Experimental results

As measured, Ba2FeMoO6 (Fm-3m, polycrystal, 10 K) is found to have a saturation moment per atom of 0.372 μB.

As measured, Sc0.7Nb0.3Fe2 (P63/mmc, 4 K) is found to have a saturation moment per atom of 0.7933 μB.

ZrCo2Sn (Fm-3m) was studied experimentally, and its saturation moment per atom equals 0.41 μB.

As measured, MnNi2Sn (Fm-3m) is found to have a saturation moment per atom of 1.012 μB.